LaSb
Energy gap: 0 eV

Ba2AlSbS5
Energy gap: 2.57 eV